E_g(CuBaSiTe3) = 1.65 eV.

Er2Al3Si2 is a metal (E_g = 0 eV).

E_g(iron monosilicide) = 0.06 eV.

Platinum silicide is a metal (E_g = 0 eV).

Potassium silicofluoride's band gap is approximately 9.6 eV.

For magnesium silicon nitride (MgSiN2), the band gap is 5.6 eV.

CePtSi3 is a metal, with no band gap.

NbRuSi has a band gap of 0 eV. It is a metal.

E_g(elemental silicon (Si)) = 1.12 eV.

The conduction band of osmium monosilicide (OsSi) lies about 0.34 eV above its valence band.